Bandgap
- Ca₃SiO: 0.87 eV
- Sr₂CaWO₆: 3.6 eV